AgInSnSe4's bandgap is 0.94 eV. GaTe0.65Se0.35 has a 1.8 eV bandgap. Cu2HgSnSe4 has a bandgap of about 0.17 eV. Sm4Se3O4 (E_g = 1.9 eV) is a semiconductor. Rb3Cu8Se6 is a metal (E_g = 0 eV). Pd2Se has no bandgap: it is a metal. The accepted value for the bandgap of BGSe is 2.64 eV. Ag2BaGeSe4 possesses a bandgap of 1.57 eV. Another example is Li2BaSiSe4, with a bandgap of 2.47 eV. E_g(Ga2Se0.6Te2.4) = 1.2 eV.